Ba1.9Eu0.1MgSi2O7 possesses a gap of 6.89 eV.

EuTe ($E_g$ = 2.0 eV) is a semiconductor.

Eu₃S₄ is a semiconductor with a gap of 1.7 eV.

CsEuCl₃ is a semiconductor with a gap of 2.91 eV.

EuIr₂Si₂ has no gap: it is a metal.

EuAuSb has no gap: it is a metal.

EuS's gap is around 1.65 eV.

The gap of Er₂S₃ is 2.58 eV.

NaEr(MoO₄)₂ has a 3.69 eV gap.

The gap of ErMo₆Se₈ is 0 eV, as it is metallic.